Measured properties

| composition | value [cm-1], experimental |
|---|---|
| BaTiO3 (R3m, 10 K): Raman frequency at 10 K of the mixed TO3+LO2 phonon with 80% of the Ba replaced by Sr (Ba0.2Sr0.8TiO3), down from 310 cm-1 in pure rhombohedral BaTiO3 | 275 |
| Ga2O3 (R-3c, film): Frequency of the highest Eu infrared TO phonon of corundum Ga2O3 with 54% of Ga replaced by Al; up from 568.5 cm-1 with no Al, towards 633.6 cm-1 in Al2O3. Printed as 602.(5); the uncertain last digit is left off | 602 |
| ZnCu2GeSe4 (I-42m, film): Raman frequency of the mixed S-Se mode that appears in Cu2ZnGeSe4 on alloying, with 27% of the Se replaced by S (it moves up with more S) | 221 |
| ZnSe (F-43m, polycrystal, 10.5 K): Energy of the lowest 5T2 level of dilute substitutional Fe2+ in ZnSe above its 5E ground level (zero-phonon line of the internal d-d absorption, at 10.5 K) | 2737 |
| MgSiO3 (Pnma, polycrystal): Approximate wavenumber above which absorption rises steeply in Mg0.94Fe0.06SiO3 perovskite at ambient pressure, probably O to Fe3+ charge transfer and not the host's band edge (scattering may contribute) | 20000 |
| Cs2SiF6 (Fm-3m, powder, 300 K): Frequency of the weak Raman line (Eg Si-F stretch) with all Cs replaced by K, i.e. in the cubic end member K2SiF6; up from 474 cm-1 in pure Cs2SiF6. End members only, no mixed crystal was measured | 480 |
| GaP (F-43m, 300 K): Frequency of the highest of three GaP-like zone-centre TO modes seen in Ga1-xAlxP alloys (samples with x = 0.15 to 0.80); approximate, and only weakly dependent on x | 377 |
| CdTe (F-43m, film, 300 K): Frequency of the longitudinal optical (LO) phonon at the x = 1 end of Cd1-xZnxTe (pure ZnTe), the upper limit of the ZnTe-like LO branch | 205.6 |
| Li2O (Fm-3m): Axial zero-field splitting parameter b2^0 (= D) of the spin of a tetragonal Fe3+ centre in Li2O, from EPR; the centre is modelled as Fe3+ on a Li site with two adjacent Li vacancies. The negative sign means that the spin prefers the tetragonal axis. Trace Fe | -0.1445 |
| ScN (Fm-3m, film): Approximate position of the lower of two disorder-activated optical Raman peaks (local modes at the Ti and Sc sites, not zone-centre phonons) of rocksalt Sc0.81Ti0.19N (19% of Sc replaced by Ti); it rises with Ti content, to 560 cm-1 at 88% Ti | 480 |
| Bi (R-3m, 295 K): Raman frequency of the lower of two Sb-induced modes (assigned by the authors to Sb-Sb Eg) with 15% of the Bi replaced by Sb, at room temperature | 119.98 |
| RuO2 (P42/mnm, nanostructure): Position (not a shift) of the extra Raman band that appears when about 1/6 of the Ru in rutile RuO2 is replaced by W (nominal Ru:W = 5:1); it lies above the weakened rutile B2g mode at 706 cm-1 and is attributed to W-O-Ru bridges | 771 |
| CdGeAs2 (I-42d, polycrystal, 295 K): Raman frequency of the A1 mode with all Cd replaced by Zn (x = 1, ZnGeAs2), up from 191 cm-1 in CdGeAs2 (x = 0) | 197 |
| Ga2O3 (R-3c, film): Frequency of the second-lowest Eu infrared TO phonon of corundum Ga2O3 with 76% of Ga replaced by Al; up from 332.4 cm-1 with no Al | 417.1 |
| AgGaSe2 (I-42d, powder): Frequency of the A1 Raman mode (Se motion) once all the Ag in AgGaSe2 is replaced by Cu; across Ag1-xCuxGaSe2 it rises smoothly from 177 cm-1 at x = 0 to this value at x = 1 | 184 |
| AsI3 (R-3, powder, 295 K): Frequency of the Ag symmetric As-I stretching Raman mode under a pressure of 18.7 kbar at room temperature; it softens from 185.5 cm-1 at ambient pressure | 163.5 |
| Al2O3 (R-3c, film): Frequency of the highest infrared-active Eu transverse optical phonon with 46% of Al replaced by Ga (down from 633.6 cm-1 in pure sapphire) | 602 |
| SrO (Fm-3m): Energy of the D excitation band of dilute Bi3+ in SrO, assigned to charge transfer from the Bi 6s level up to the host conduction band | 37910 |
| GaN (P63mc, wurtzite): phonon deformation potential b of E2(high) | -920 |
| CaF2 (Fm-3m, 300 K): Frequency of the highest observed Raman mode (Ag) of CaF2 after the change from fluorite to cotunnite (Pnma), at 10.1 GPa and 300 K; fluorite's single Raman mode is at 323.0 cm-1 at 1 bar | 433.4 |
| WS2 (P63/mmc, nanostructure): Frequency of the out-of-plane A1g Raman mode of 2H WS2 with 12% of the S replaced by Te (WS1.76Te0.24), lowered from 422.7 cm-1 in undoped WS2 | 411.5 |
| InAs (F-43m, film, 80 K): Frequency (absolute, not a shift) of the local vibrational mode of 14N substituting for As in InAs, with 2.2% of the As replaced by N, at 80 K | 443 |
| Ga2O3 (R-3c, film): Frequency of the second-lowest Eu infrared TO phonon of corundum Ga2O3 with no Al; the reference for a series in which it rises as Al replaces Ga | 332.4 |
| La4Ti3O12 (R-3, powder, 20 K): Energy of the Mn4+ 2Eg level above its 4A2g ground state (upper line of the split zero-phonon emission), tentatively assigned to Mn on the nearly regular, centrosymmetric Ti(1) site of La4Ti3O12, with 0.067% of Ti replaced by Mn, at 20 K | 14164 |
| TePb (Fm-3m): Approximate wavenumber of the local vibrational mode of dilute Ni (1e19 per cm3) in PbTe | 180 |
| SiO2 (P3121): Frequency of the lowest A1 Raman line of alpha-quartz with 93.3% of Si replaced by Ge, at room temperature; down from 204.2 cm-1 in pure SiO2, and above the 163.2 cm-1 of pure GeO2 | 171 |
| BaF2 (Fm-3m, 300 K): Frequency of the lower of the two Raman modes of hexagonal P63/mmc (Ni2In-type) BaF2 at 15.5 GPa and 300 K (fluorite BaF2 has one Raman mode, at 240.9 cm-1 at ambient pressure) | 101.1 |
| GaS (R-3m, 3-layer polytype, film): Frequency of the highest A1g Raman mode of GaS in the layered hexagonal 2H phase (P63/mmc), against 362 ± 1 cm-1 in the rhombohedral R-3m phase; the change of phase leaves it the same within error | 363 |
| CdSe (F-43m, 300 K): LO phonon frequency of zincblende Cd1-xZnxSe at x = 0.75 (252.2 cm-1 in pure ZnSe; it rises with Zn content) | 242.1 |
| NO2 (Im-3, 300 K): Raman wavenumber (absolute position, not a shift) of the secondary peak attributed to crystal-field splitting in cubic alpha-N2O4 compressed to 8.8 GPa at 300 K | 374 |
| Bi (R-3m, 295 K): Raman frequency of the host-like Bi-Bi Eg mode with 15% of the Bi replaced by Sb, at room temperature | 75.105 |
| Ga2O3 (R-3c, film): Frequency of the second-highest Eu infrared TO phonon of corundum Ga2O3 with no Al; the reference for a series in which it rises as Al replaces Ga | 474.3 |